{"formula": "VAg2PO6 (C2/m)", "source": "measured", "unit cell": "12.33 Å³ per atom"}